Li2B4O7 is an insulator with a band gap of approximately 10.1 eV.

HoB12 has no band gap: it is a metal.

NiB is a metal, with no band gap.

Take the band gap of Pb4(BO3)2SO4 to be 3.65 eV.

YMoB4 is known to have a band gap of about 0.28 eV.

The band gap of LuOs3B2 is 0 eV, as it is metallic.

Mo2NiB2 is a metal, with no band gap.

The band gap of BC2N is approximately 2.0 eV.

The valence and conduction bands of B6P are separated by around 3.3 eV.

Mg10Ir19B16 has a band gap of 0 eV. It is a metal.